Experiments find that AsI2F6 (C2/m) has a unit cell of 19.58 Å³ per atom.
Experiments find that Hf0.76Al0.24N1.15 (Fm-3m) has a unit cell of a = 4.478 Å.